Table 2. Band-gap energy of some solids
Material	Eg (eV)
La₃Rh₄Sn₁₃	0
RhAsS	1.2
GdRh₃C	0
RhMo	0
CeRhSi₂	0
UAlRh	0
RhSi₃Th	0
Ge₁₀Lu₅Rh₄	0
Rh₅Y	0
RhSc	0